What is the band gap of Lu0.5Yb0.5VO4? It is 3.66 eV.

Ba3In2O6 (Eg = 2.8 eV) is a semiconductor.

For iron(III) oxide, Eg = 2.2 eV.

Na2Ta4O11 is a wide-gap material. Its band gap is 4.3 eV.